Band gap
- SrIn₂O₄: 3.6 eV
- Sr0.98Ba0.02SnO3: 3.97 eV
- SrFe₄As₁₂: 0 eV
- SrAlSiH: 0.63 eV
- Sr₂ZnTeO₆: 4.14 eV
- SrTb₂S₄: 2.88 eV